Table 5. Band gap of some solids
Material	Eg (eV)
NbNi₂Al	0
NaNbO₃	3.4
NbBr₅	2.0
Nb₃Te₄	0
KCa₂Nb₃O₁₀	3.5
LiNbO₃	4.0
NbAgSe₂O₇	3.12
Nb₃S₄	0
Nb0.78Ta0.22CuO3	1.97
Nb₃Pt	0